Ti2Nb
Bandgap: 0 eV

BTO
Bandgap: 3.22 eV

TiGa3
Bandgap: 0 eV

Ti0.875V0.125O2
Bandgap: 2.59 eV

magnesium metatitanate (MgTiO3)
Bandgap: 3.7 eV

Ti0.9532V0.0468O2
Bandgap: 3.12 eV

Rb1.56Ni0.78Ti7.22O16
Bandgap: 2.45 eV

zinc metatitanate
Bandgap: 3.1 eV

Ca0.98Mg0.02TiO3
Bandgap: 3.44 eV

Ti0.993V0.007O2
Bandgap: 3.18 eV